compound & method & unit cell \\
\hline
Tl4HgI6 (P4nc) & experiment & a = 9.416 Å, c = 9.237 Å, 37.23 Å³ per atom \\
H16WC6S4N2 (P-1, 293 K) & experiment & 11.14 Å³ per atom \\